Reported measurements

## Ti2O3 (R-3c): Solubility limit of Mg in corundum Ti2O3 below 1000 degC: the Mg content y in MgyTi2-yO3 at the Ti2O3-rich edge of the Ti2O3-MgTiO3 miscibility gap, which extends from Mg0.4Ti1.6O3 (20% of the cations Mg) to Mg0.9Ti1.1O3; at high temperature the solid solution is extensive
Measured results
value: 0.4 Mg atoms per M2O3 formula unit